Another example is Na8Mn2(Ge2Se6)2, with a bandgap of 1.95 eV. The bandgap of NaK3Sn3Se8 (2.2 eV) is narrower than that of Na0.3K0.7Ag2PS4 (2.89 eV). The valence and conduction bands of NaHfCuS3 are separated by 1.5 eV. Na2MgPb has no bandgap: it is a metal. $E_g$(NaV2O5) = 0.9 eV.